Ta₂AlC is a metal, with no band gap. Yttrium orthotantalate is an insulator. Its band gap is around 5.1 eV. Take the band gap of Ba₃Ta₂Se₉ to be about 1.6 eV. The conduction band of copper tantalum selenide (Cu₃TaSe₄) lies 2.35 eV above its valence band. What is the band gap of SbTaO₄? It is 3.7 eV. Strontium tetraborate (SrB₄O₇)'s band gap is around 10.33 eV. Take the band gap of strontium monosulfide (SrS) to be about 4.1 eV. For Sr₂ZnGe₂O₇, $E_g$ = 4.31 eV. With a band gap of around 3.6 eV, strontium magnesium tungstate is a wide-gap material. What is the band gap of Sr₂SnS₅? It is 2.38 eV.